Magnesium tantalate (MgTa2O6) possesses a forbidden gap of about 4.28 eV.

Take the forbidden gap of Mg(ScS2)2 to be about 3.0 eV.

Magnesium monoxide possesses a forbidden gap of 7.8 eV.

For lutetium sesquicarbide (Lu2C3), the forbidden gap is zero.